Table 1. Band gap of some solids
Material	E_g (eV)
I	1.3
Cs2Sn2IBr5	1.71